CsMoO3(IO3) and BiB2O4F have band gaps of 3.1 and 4.43 eV, respectively.

The band gap in Te2V2O9 amounts to 2.0 eV.

Consider Pr2O3, which has a band gap of about 3.8 eV.